With a band gap of around 4.15 eV, CsPbCO₃F is a wide-gap material.

TaPbS₂ is a metallic conductor, and has no band gap.

Pb₂V₃Se₅O₁₈ is characterized by a band gap of 3.14 eV.

Tetracesium lead hexabromide (Cs₄PbBr₆) possesses a band gap of 3.9 eV.

With a band gap of 2.72 eV, Pb₃Nb₂O₈ is a semiconductor.

Another example is Pb0.85Sn0.15Te, with a band gap of 0.11 eV.